Take the band gap of ThTeO to be around 1.45 eV.

The band gap of Mo6Te8 is 0 eV, as it is metallic.